| Compound | $E_g$ (eV) |
|---|---|
| Ga0.85In0.15Se | 1.89 |
| Cs₂InAgBr₆ | 2.36 |
| Ce₃In | 0 |
| Al1.04In0.96P2 | 2.3 |